The conduction band of Na₂Zn₂S₃ lies 3.6 eV above its valence band.

ZnS₂ and Zn₃(PS₄)₂ have band gaps of 2.7 and 3.3 eV, respectively.

MgZn₂ is a metallic conductor, and has no band gap.

Cu2ZnSnS0.92Se3.08 and ZnSe0.5Te0.5 have band gaps of 1.19 and 2.3 eV, respectively.